- TlNi2Se2 (I4/mmm, ThCr2Si2-type tetragonal, 300 K): unit cell (measured) a = 3.87 Å, c = 13.43 Å
- NpSi2 (I41/amd): unit cell (measured) a = 3.968 Å, c = 13.715 Å
- GdNi2 (Fd-3m, polycrystal): unit cell (measured) a = 7.213 Å
- MnZn(GeN2)2 (Pna21, 293 K): unit cell (measured) a = 5.488 Å, b = 6.545 Å, c = 5.222 Å